Some typical values of the band gap are 0 eV for lanthanum digermanide, 1.55 eV for Ag2In2GeSe6, 3.73 eV for SrGe2O3S2 and 3.34 eV for K10Zn4Ge4S17.